Laboratory data

[measured] C4H11NO2 (P21/c, powder): Rise per kbar of hydrostatic pressure (0 to 2.5 kbar) in the temperature at which ordered monoclinic 2-amino-2-methyl-1,3-propanediol turns, on heating, into its orientationally disordered bcc plastic phase (352.7 K at ambient pressure); positive means pressure stabilises the ordered crystal: value = 6.4 K/kbar
[measured] Cu3Au (Pm-3m): Slope dTc/dP of the L1_2 chemical order-disorder temperature of Cu3Au with pressure, between 7 and 21 kbar (positive: pressure raises the ordering temperature): value = 2.1 K/kbar